Measured properties

## ZrO2 (P21/c): Bulk modulus of ZrO2 once it is in the cubic fluorite structure instead of monoclinic P21/c (the cubic phase's own value, not a difference). From elastic constants measured on yttria-stabilized cubic single crystals, extrapolated to zero yttria
Lab-measured results
value: 194 GPa

## B2Mo (P6/mmm, powder): Zero-pressure bulk modulus of AlB2-type MoB2, from a third-order Birch-Murnaghan fit (pressure derivative 5) to its volume under compression up to 32.1 GPa
Lab-measured results
value: 317 GPa